CaLa₂Ti₃O₁₀ is known to have a band gap of around 3.4 eV.

The band gap is 4.84 eV in Rb₃Na(MoO₄)₂, against 4.5 eV in lanthanum stannate (La₂Sn₂O₇).

Silver oxide has a 1.2 eV band gap.

Barium iridate (BaIrO₃) is a narrow-gap material with a band gap of 0.15 eV.

Tantalum pentoxide possesses a band gap of 4.0 eV.

Cu₆Si₆O₁₈ is a wide-gap material whose band gap is about 3.52 eV.

Another example is dysprosium(III) oxide (Dy₂O₃), with a band gap of about 5.0 eV.

How wide is the band gap in lithium nickel phosphate (LiNiPO₄)? It's 5.1 eV.

$E_g$(neodymium hafnium oxide (Nd₂Hf₂O₇)) = 5.0 eV.